With a bandgap of 2.08 eV, AsI₃ is a semiconductor. CaNi₂As₂ is a metal, with no bandgap. Another example is CsEuAsS₃, with a bandgap of approximately 2.0 eV. The conduction band of GaP0.8As0.2 lies approximately 2.2 eV above its valence band. Take the bandgap of Ba₂As₂S₅ to be 2.02 eV. Ga0.25Al0.75As is characterized by a bandgap of about 2.0 eV.